| Compound | $E_g$ (eV) |
|---|---|
| Ce₆Si₄S₁₇ | 2.56 |
| K₃GeS₃(OH)(H₂O) | 3.7 |
| Na₆Si₃S₈O | 3.57 |
| KSrPS₄ | 3.92 |
| HgTlS₂ | 1.28 |
| Rb₂Gd₄Cu₄S₉ | 1.94 |
| NaSn0.5Fe0.5S2 | 1.5 |
| CsCu₅S₃ | 1.41 |
| GeS0.39Se0.61 | 1.33 |
| EuScCuS₃ | 1.63 |